Mo3Ru is a metal (Eg = 0 eV).

RuO2 is a metal (Eg = 0 eV).